HfB2 (P6/mmm) | measured | Vickers hardness 31.5 GPa
AlBMo (Cmcm, polycrystal) | measured | Vickers hardness 10.6 GPa
WAlB (Cmcm) | measured | Vickers hardness 19.3 GPa
ZrC (Fm-3m, polycrystal, 97.3% dense, load 9.8 N) | measured | Vickers hardness 16.7 GPa
AlN (P63mc, load 0.5 N, 295 K) | measured | Vickers hardness 17.7 GPa
PtS (P42/mmc) | measured | Vickers hardness 8.8 GPa
VN (Fm-3m) | measured | Vickers hardness 14.2 GPa
CrCoNi (Fm-3m, load 4.9 N) | measured | Vickers hardness 1.41 GPa
Cu (Fm-3m) | measured | Vickers hardness 0.362 GPa
B13N2 (R-3m, polycrystal, load 1 N) | measured | Vickers hardness 41 GPa
Mn7SiO12 (I41/acd, load 0.98 N) | measured | Vickers hardness 9.02 GPa
GdB4 (P4/mbm) | measured | Vickers hardness 18.6 GPa
Bi (R-3m, load 0.98 N) | measured | Vickers hardness 0.157 GPa
SrHfO3 (Pnma, polycrystal) | measured | Vickers hardness 9.31 GPa
Na3AlF6 (P21/c, load 0.49 N) | measured | Vickers hardness 2.8 GPa
Rh0.978Ru0.026Pt0.006Ni0.006As (Pnma, load 0.49 N) | measured | Vickers hardness 7.39 GPa
PuNi4 (C2/m, polycrystal, load 0.245 N) | measured | Vickers hardness 2.86 GPa
UO2 (Fm-3m, polycrystal, 96.5% dense, load 9.807 N, 295 K) | measured | Vickers hardness 7.82 GPa
CrB (Cmcm) | measured | Vickers hardness 19.6 GPa
Cr3C2 (Pnma) | measured | Vickers hardness 26.5 GPa
W0.011Mo0.989 (Im-3m, load 9.81 N, 300 K) | measured | Vickers hardness 1.66 GPa
MnBi (P63/mmc, polycrystal) | measured | Vickers hardness 1.07 GPa
TaB2 (P6/mmm) | measured | Vickers hardness 22.6 GPa
Zn2SiO4 (R-3, load 10 N) | measured | Vickers hardness 6.6 GPa
Fe2.01Mn0.03Mo2.98O8 (P63mc, load 0.49 N) | measured | Vickers hardness 5.88 GPa
Tm2O3 (Ia-3, polycrystal) | measured | Vickers hardness 7.8 GPa
La3NbO7 (Cmcm, polycrystal, 97.3% dense) | measured | Vickers hardness 4.1 GPa
FeTiO3 (R-3) | measured | Vickers hardness 6.3 GPa
TiRu0.6Ni0.4 (Pm-3m) | measured | Vickers hardness 10.1 GPa
PtAs2 (Pa-3, load 0.98 N) | measured | Vickers hardness 10.8 GPa
Gd2Zr2O7 (Fm-3m, 98.25% dense, load 9.81 N) | measured | Vickers hardness 11.13 GPa
Fe3N1.08 (P6322) | measured | Vickers hardness 7.4 GPa